V6C5 has no energy gap: it is a metal. Another example is Cd2BiVO6, with an energy gap of 2.78 eV. E_g(Cs2NaVCl6) = 2.64 eV. Take the energy gap of Zn3V2TeO10 to be 2.96 eV.